TiPd (Pmma): Average change in the B2 to B19 martensite start temperature of TiPd per at.% Nb (of all atoms) put in place of Ti, from 0 to 5 at.%; negative means Nb lowers it | measured | value -20 degC per at.% Nb